It takes approximately 1.02 eV to lift an electron across the band gap of hafnium triselenide (HfSe3). Hf3Ge2 is a metallic conductor, and has no band gap.